Laboratory data

Task: give the experimental result for Ag2CrO4 (Pnma, at room temperature, by optical absorption, on a single crystal).
Answer: optical gap 1.8 eV

Task: give the experimental result for Cs3Sb2Br9 (P-3m1, powder).
Answer: optical gap 2.3 eV

Task: give the experimental result for C16H8Br2N2O2 (P21/c, film, 20 nm, UV-vis absorption).
Answer: optical gap 1.71 eV

Q: What optical gap has been measured for SnO1.976Cl0.024 (P42/mnm, film, UV-vis)?
A: 3.82 eV.

Q: What optical gap has been measured for CaF2 (Fm-3m, VUV reflectance)?
A: 11.2 eV.

Task: give the experimental result for SnS1.25Se0.75 (P-3m1, piezoreflectance, 300 K).
Answer: optical gap 1.71 eV

Q: What optical gap has been measured for CsEuBr3 (Pnma, powder, diffuse reflectance)?
A: 2.9 eV.

Task: give the experimental result for Mo0.5W0.5S2 (R3m, nanostructure, 1 layer, reflectance contrast, 295 K).
Answer: optical gap 1.87 eV

Task: give the experimental result for Gd2O3 (C2/m, roughly, at an unstated temperature, by electron energy-loss spectroscopy, on a thinned polycrystal).
Answer: optical gap 5.1 eV

Q: What optical gap has been measured for GaCuO2 (R-3m, film, optical transmittance)?
A: 3.56 eV.

Q: What optical gap has been measured for Rb2TeCl6 (Fm-3m, diffuse reflectance, 300 K)?
A: 2.38 eV.

Task: give the experimental result for TaCu3S4 (P-43m, at an unstated temperature, by optical absorption).
Answer: optical gap 2.7 eV

Q: What optical gap has been measured for RbCdCO3F (P-6m2, powder, diffuse reflectance)?
A: 5.05 eV.

Task: give the experimental result for LaSO (Cmce, the onset of absorption within the sulphur pairs, at an unstated temperature, by diffuse reflectance, on a powder).
Answer: optical gap 2.56 eV

Task: give the experimental result for Al0.23In0.02Ga0.75N (P63mc, spectroscopic ellipsometry, in the basal plane, 295 K).
Answer: optical gap 3.74 eV

Q: What optical gap has been measured for Co2GeO4 (Fd-3m, at an unstated temperature, by diffuse reflectance spectroscopy)?
A: 3.16 eV.